Hf3Co(CuS4)2 is a narrow-gap material with a bandgap of 0.22 eV.

The conduction band of Mg2CoH5 lies 2.0 eV above its valence band.